Cu0.11Li0.89GaO2
Band gap: 3.0 eV

Cu₆Si₆O₁₈
Band gap: 3.52 eV

Ba₃In₂Cu₂Se₂O₅
Band gap: 1.32 eV

Cs₅Cu₃Cl₆I₂
Band gap: 3.74 eV

copper diphosphide
Band gap: 1.55 eV

BaCuSeF
Band gap: 3.0 eV